For ThO2, the gap is 5.75 eV. Going from Th3P4 to Th3N4, the gap rises from 0.43 eV to 1.7 eV. What is the gap of Ir3Th? It has none, as it is a metal.